For CdP4, the band gap is approximately 1.0 eV. Zn5CdSe6 exhibits a band gap of about 2.43 eV.